{"formula": "TiO2 (P21/c, powder): Lattice constant a of baddeleyite-type (P21/c) TiO2 with half of the Ti replaced by Zr, under a pressure of 14.2 GPa at room temperature (not a zero-pressure value)", "source": "experimental", "value [A]": 4.836}
{"formula": "Li7Sn2 (Cmmm, 200 K): Sn-Sn dumbbell bond length in Li-deficient Li7Sn2 with the Li 2a site about two thirds vacant (Li6.67Sn2, about 1 Li in 21 missing); longer than with that site empty", "source": "experimental", "value [A]": 3.0131}
{"formula": "BiF3 (Pnma, powder): Lattice constant a of the cubic Fm-3m polymorph of BiF3 at room temperature (conventional cell, uncertainty 0.06 A). This is the cubic phase's own cell edge, not a change from the Pnma phase", "source": "experimental", "value [A]": 5.865}
{"formula": "BaTiO3 (Pm-3m, powder, 300 K): Distance from Zr on the Ti site to the Ti atoms of adjacent octahedra in cubic BaTi0.75Zr0.25O3 at 300 K (the same at 30% and 35% Zr)", "source": "experimental", "value [A]": 4.07}
{"formula": "CaO (Fm-3m, powder, 295 K): Cd-O nearest-neighbour bond length in rock-salt CdO, the end member with all the Ca of CaO replaced by Cd, at room temperature", "source": "experimental", "value [A]": 2.347}
{"formula": "Cr (Im-3m, film): Cr layer thickness in Fe/Cr(001) superlattices below which the Cr layers' antiferromagnetic (incommensurate spin-density-wave) Neel transition is suppressed; above it the Neel temperature rises quickly towards the bulk value (Cr thickness varied, Fe thickness not stated to match it)", "source": "experimental", "value [A]": 42}
{"formula": "MgO (Fm-3m, powder): Nearest-neighbour Cu-O bond length in rock-salt MgO with 20% of the Mg replaced by Cu (±0.01 Å), shorter than the 2.11 Å cation-oxygen distance of the average lattice", "source": "experimental", "value [A]": 2.05}
{"formula": "Li (Fm-3m, 78 K): Cubic lattice constant a of Li in the bcc structure (Im-3m) at 78 K and ambient pressure", "source": "experimental", "value [A]": 3.491}
{"formula": "SnO2 (P42/mnm, 295 K): Cubic lattice constant of the fluorite-type phase made from rutile SnO2, at about 25 GPa and room temperature (±0.005 A). The phase was indexed as fluorite here and later refined as Pa-3 modified fluorite", "source": "experimental", "value [A]": 4.925}
{"formula": "GaP (F-43m, nanostructure): Hexagonal lattice constant a of GaP in the wurtzite structure instead of zinc blende (the value itself, +/- 0.007; the zinc-blende part of the same wires has cubic a = 5.448 A)", "source": "experimental", "value [A]": 3.839}
{"formula": "AlNi3 (Pm-3m, (111) face): Rippling of the top layer of the clean Ni3Al(111) surface of a thick crystal: height of the Al atoms above the plane of the Ni atoms (positive = Al outward, toward the vacuum), uncertainty 0.03 A", "source": "experimental", "value [A]": 0.06}
{"formula": "Ni (Fm-3m, polycrystal): Distance from substitutional Mo to its second shell of Ni neighbours in fcc Ni with 5 at.% Mo (uncertainty 0.02 A); the same as in pure Ni within the error", "source": "experimental", "value [A]": 3.51}
{"formula": "GaS (P63/mmc): (004) plane spacing, a quarter of the c axis, with all the S of GaS replaced by Se (GaSe); up from 3.87 A in undoped GaS", "source": "experimental", "value [A]": 3.98}
{"formula": "NiAs (P63/mmc): Lattice constant a of the orthorhombic Cmc21 superstructure of NiAs at room temperature (three times a of the hexagonal P63/mmc subcell)", "source": "experimental", "value [A]": 10.857}
{"formula": "P3N5 (Imm2, powder): Lattice constant a of gamma-P3N5 (Imm2) compressed by 9.1 GPa of quasi-hydrostatic pressure (not biaxial strain) at room temperature, down from 12.8757 A at ambient pressure", "source": "experimental", "value [A]": 12.604}
{"formula": "Na3PS4 (P-421c, powder): Sb–S bond length in the SbS4 tetrahedra when all the P of tetragonal Na3PS4 is replaced by Sb (x = 1, Na3SbS4)", "source": "experimental", "value [A]": 2.335}